[measured] Bi3Se5O14F (P21, 296 K): unit cell = 15.9 Å³ per atom
[measured] Y2CdSe4 (Fd-3m): unit cell = a = 11.66 Å
[measured] TaCr2 (Fd-3m): unit cell = a = 6.99 Å
[measured] Rb6MnTe4 (P63mc): unit cell = a = 11.27 Å, c = 8.61 Å
[measured] CoH5C3ClO5 (Pbca, 296 K): unit cell = a = 7.57 Å, b = 8.88 Å, c = 19.17 Å, 10.7 Å³ per atom
[measured] CaSO4 (Cmcm): unit cell = a = 7 Å, b = 6.24 Å, c = 6.99 Å, 12.7 Å³ per atom
[measured] LiV6O13 (C2/m, 293 K): unit cell = 11.2 Å³ per atom
[measured] BaGe4Rh2S6 (Pbca, 293 K): unit cell = a = 5.89 Å, b = 29.2 Å, c = 5.95 Å, 19.7 Å³ per atom